Take the band gap of LiCl to be 9.4 eV. Li2Nd2Ti3O10 has a 3.65 eV band gap. The band gap in LiEuAsS3 amounts to approximately 2.0 eV. For LiMo6Se8, the band gap is zero.